Take the band gap of Mg2Ge0.8Si0.2 to be 0.71 eV. Pentatungsten trisilicide (W5Si3) has no band gap: it is a metal. Ag2BaSiS4 is a semiconductor. Its band gap is around 2.2 eV. Cu2MgSiS4 is a wide-gap material with a band gap of 3.2 eV. La3Ni4Si4 is a metallic conductor, and has no band gap. For Y5Si3, the band gap is zero. Ge0.8Si0.2 has a band gap of around 0.86 eV. It takes approximately 4.2 eV to lift an electron across the band gap of SrSiN2. What is the band gap of Fe5SiB2? It has none, as it is a metal. SrSi2O2N2 is characterized by a band gap of 5.88 eV.